Forbidden gap
- LaSeF (P4/nmm): 2.2 eV
- GeSe: 1.16 eV